Ba2BiInS5's band gap is about 1.55 eV.

Mg3Sb1.2Bi0.8 possesses a band gap of 0.24 eV.

Another example is BaBiSe3, with a band gap of 0.9 eV.

Going from PbBi2Se4 to KBiSe2 (alloy), the band gap rises from 0.32 eV to 0.84 eV.

KPbBiSe3's band gap is approximately 0.58 eV.

Bi4Br3IO4 is a semiconductor with a band gap of around 2.02 eV.

For Ba5In4Bi5, the band gap is zero.

Take the band gap of PbBiO2Br to be about 2.47 eV.

Another example is Bi2Te2Se, with a band gap of around 0.3 eV.